Experimental results

When CdSe (P63mc, at room temperature, on a single crystal) is measured, the elastic constant C33 is 84.5 GPa.
Researchers measured CH4N2S (Pnma, 293 K) and found that its elastic constant C33 is 15.03 GPa.
Researchers measured Ti (P63/mmc, hcp alpha) and found that its elastic constant C33 is 181 GPa.
When Ca3TaGa3(SiO7)2 (P321) is measured, the elastic constant C33 is 225.1 GPa.
Researchers measured AlN (P63mc, film) and found that its elastic constant C33 is 375 GPa.
Researchers measured ZrB2 (P6/mmm, 300 K) and found that its elastic constant C33 is 436 GPa.
Researchers measured Mg0.029Hf0.029Al0.942N (P63mc, wurtzite, 300 K) and found that its elastic constant C33 is 353.6 GPa.
When MnCO3 (R-3c) is measured, the elastic constant C33 is 133 GPa.
When Mn3Sn (P63/mmc, hexagonal kagome, antiferromagnetic, 300 K) is measured, the elastic constant C33 is 165.3 GPa.
Researchers measured BaTiO3 (P4mm) and found that its elastic constant C33 is 160 GPa.
Researchers measured BN (P63/mmc, hexagonal layered) and found that its elastic constant C33 is 27.6 GPa.
When Li2B4O7 (I41cd) is measured, the elastic constant C33 is 54.8 GPa.
Researchers measured P (Cmce, black phosphorus (orthorhombic, puckered honeycomb layers)) and found that its elastic constant C33 is 55.1 GPa.
When TiB2 (P6/mmm, 300 K) is measured, the elastic constant C33 is 454.5 GPa.
Researchers measured ZnP2 (P41212) and found that its elastic constant C33 is 115.7 GPa.
Researchers measured ErVO4 (I41/amd) and found that its elastic constant C33 is 313 GPa.